TlBiP2Se6 has a bandgap of 1.23 eV.

For Tl2Au4S3, Eg = 1.63 eV.

The accepted value for the bandgap of TlSn2I5 is about 2.14 eV.

Eg(TlSbSe2) = 0.82 eV.

Tl2SnSe3 is characterized by a bandgap of approximately 1.3 eV.

With a bandgap of 0.42 eV, TlFeTe2 is a narrow-gap material.